V2O3 is a semiconductor. Its energy gap is 0.6 eV. Another example is V4O7, with an energy gap of approximately 0.15 eV. BaO is a wide-gap material. Its energy gap is 4.0 eV. For BiCuOS0.5Se0.5, Eg = 0.89 eV. The conduction band of YMn2O5 lies about 1.21 eV above its valence band. Take the energy gap of Gd3WO6Cl3 to be 3.65 eV. Ga4B2O9 (Eg = 4.46 eV) is a wide-gap material. The valence and conduction bands of Sr2TaInO6 are separated by about 3.84 eV. Sr2NiWO6 is a wide-gap material. Its energy gap is 3.17 eV. SrTiO3 is a wide-gap material. Its energy gap is about 3.2 eV.